Take the gap of BaSi2 to be around 1.3 eV.

Eg(MgSiN2) = 5.6 eV.

For Al4SiO8, the gap is about 7.7 eV.

Fe2SiSe4's gap is around 0.66 eV.

PrSi2 has a gap of 0 eV. It is a metal.

CeCo9Si4 is a metal (Eg = 0 eV).

With a gap of around 1.7 eV, Cu2ZnSn0.5Si0.5S4 is a semiconductor.

For Be2SiO4, the gap is approximately 8.5 eV.

Na6Si3S8O's gap is 3.57 eV.

Cu2.07Zn1.06Ge0.86Si0.10Se4 has a 1.36 eV gap.